Li2CO3 (Eg = 7.5 eV) is an insulator. NbC0.5 has a bandgap of 0 eV. It is a metal. NiBr2 is known to have a bandgap of approximately 3.5 eV. TlPb2Br0.5I4.5 (Eg = 2.39 eV) is a semiconductor.